By experiment, one obtains for CdTe (F-43m, at 1000 nm, 295 K) a refractive index of 2.84.

By experiment, one obtains for SiC (P63mc, at 651 nm, in the basal plane, 300 K) a refractive index of 2.6173.

By experiment, one obtains for ThSiO4 (I41/amd, at 589 nm, in the basal plane) a refractive index of 1.823.

By experiment, one obtains for SiO2 (P3121, powder, at 589 nm, in the basal plane) a refractive index of 1.544.